Ba2BiInSe5's energy gap is 1.4 eV.

Take the energy gap of Bi2TeSe2 to be approximately 0.25 eV.

BiOCl is known to have an energy gap of 3.22 eV.

For C18H42Bi2I9N3, the energy gap is approximately 2.02 eV.